KHgSbSe3's band gap is 1.85 eV. For KCa2Nb3O10, Eg = 3.5 eV.